[experimental] PbS (Fm-3m, nanostructure, 4.6 nm, photoluminescence peak wavelength): band gap = 0.57 eV
[experimental] MnBr2 (P-3m1, film, 1 layer, scanning tunnelling spectroscopy, 1.7 K): band gap = 4.4 eV
[experimental] Rb3Ti3P5O20 (Pca21, orthorhombic, UV-Vis diffuse reflectance): band gap = 3.54 eV
[experimental] Sb2S0.45Se2.55 (Pnma, optical transmission): band gap = 1.2 eV
[experimental] Hf0.98Fe0.02S2 (P-3m1, doped, 1T, CdI2-type, optical absorption, 300 K): band gap = 2.08 eV
[experimental] Ba3Y4O9 (R3, powder, diffuse reflectance): band gap = 5.59 eV
[experimental] ZnCu2SiS4 (Pmn21, polarized absorption and surface photovoltage, in the basal plane): band gap = 2.97 eV
[experimental] CsSnBr2I (Pm-3m, diffuse reflectance): band gap = 1.62 eV